Values from experiment

composition, source, unit cell
"RbMnC3N3 (P21/c, 293 K)", experimental, 17.5 Å³ per atom
"TbAs (Fm-3m, film, 200 nm)", experimental, a = 5.82 Å
"HfC0.94 (Fm-3m, 85.3% dense)", experimental, a = 4.64 Å
"La2CuO4 (Cmce, powder, 295 K)", experimental, c = 5.4 Å
V2Fe3Si3O12 (Ia-3d), experimental, "a = 11.71 Å, 10.0 Å³ per atom"
"C7H4O (P21/c, 162 K)", experimental, 9.8 Å³ per atom
YbFWO4 (P-1), experimental, "a = 4.69 Å, b = 5.91 Å, c = 6.77 Å"
Sr3Ir4Sn4 (I-43m), experimental, a = 8.08 Å
Pr3Pd6Sb5 (Pmmn), experimental, "a = 4.44 Å, b = 13.44 Å"
"Ti2SC (P63/mmc, powder, 300 K)", experimental, "a = 3.21 Å, c = 11.19 Å"
"Sm3Cu4Sn4 (Immm, powder)", experimental, "a = 4.52 Å, b = 6.97 Å, c = 14.86 Å"
"LiTaO3 (R3c, powder)", experimental, "a = 5.15 Å, c = 13.77 Å"
Rb2PtCl6 (Fm-3m), experimental, "a = 9.88 Å, 26.8 Å³ per atom"
"C9H9NO3 (P-1, 294 K)", experimental, 10.0 Å³ per atom
"ZnAgPO4 (P21/c, 296 K)", experimental, 14.1 Å³ per atom
Co2Ti0.4V0.6Sn (Fm-3m), experimental, a = 5.99 Å
Li2Te2O5 (Pccn), experimental, "a = 8.17 Å, b = 24.16 Å, c = 5.19 Å, 14.2 Å³ per atom"
"BaLi9B15CO30 (P-31c, 298 K)", experimental, "a = 8.86 Å, c = 15.15 Å, 9.2 Å³ per atom"
Eu3Rh8B6 (Fmmm), experimental, "a = 5.54 Å, b = 9.85 Å, c = 17.1 Å"
PrMg3 (Fm-3m), experimental, "a = 7.39 Å, 25.2 Å³ per atom"
"C4H2O3N2F2 (P212121, 294 K)", experimental, "a = 6.6 Å, b = 7.72 Å, c = 11.26 Å, 11.0 Å³ per atom"
"TiFeBi0.8Sm0.2PbO6 (P4mm, 295 K)", experimental, "a = 3.91 Å, c = 4.1 Å"
BaGaGe (P6/mmm), experimental, "a = 4.34 Å, c = 5.09 Å"
V6PbO11 (P63/mmc), experimental, "a = 5.83 Å, c = 13.3 Å, 10.9 Å³ per atom"
"Ba2Fe2Se2OF2 (I4/mmm, 293 K)", experimental, "a = 4.19 Å, c = 19.52 Å, 19.1 Å³ per atom"
Hf3SnO8 (Pbcn), experimental, "a = 4.86 Å, b = 5.7 Å, c = 5.2 Å"
BaSi2O5 (Pnma), experimental, "a = 13.53 Å, b = 7.69 Å, c = 4.63 Å, 15.1 Å³ per atom"
"InBP2H5NO9 (P-1, 293 K)", experimental, 9.8 Å³ per atom
Co3B2O6 (Pnnm), experimental, "a = 4.53 Å, b = 5.46 Å, c = 8.44 Å, 9.5 Å³ per atom"
"Ce2CuGa12 (P4/nbm, 298 K)", experimental, a = 6.11 Å
"Sr2MoO4 (I4/mmm, powder)", experimental, "a = 3.92 Å, c = 12.85 Å"
"Ge0.543Sn0.405Mn0.052Te (Fm-3m, cubic rock salt, 300 K)", experimental, a = 6.1 Å